For Cu₂BaSnSeS₃, Eg = 1.8 eV.

CuBr is a semiconductor whose band gap is about 2.99 eV.

Eg(Gd₂CuO₄) = 1.41 eV.

Cu has a band gap of 0 eV. It is a metal.